Experimental results

As measured, Sn (Fd-3m, film, diamond cubic (alpha-Sn), 300 K) is found to have a highest zone-centre phonon of 198 cm⁻¹.

KCoF3 (Pm-3m) was studied experimentally, and its highest zone-centre phonon equals 422.9 cm⁻¹.

As measured, Ge3N4 (Fd-3m, polycrystal) is found to have a highest zone-centre phonon of 854 cm⁻¹.

Mg(OH)2 (P-3m1, powder, brucite) was studied experimentally, and its highest zone-centre phonon equals 3697 cm⁻¹.

FeF2 (P42/mnm) was studied experimentally, and its highest zone-centre phonon equals 494 cm⁻¹.

As measured, Co3O4 (Fd-3m, film) is found to have a highest zone-centre phonon of 693.6 cm⁻¹.

Hg4BiS2Cl5 (P21, powder) was studied experimentally, and its highest zone-centre phonon equals 326 cm⁻¹.

Mg0.94Fe0.06O (Fm-3m, 295 K) was studied experimentally, and its highest zone-centre phonon equals 395.6 cm⁻¹.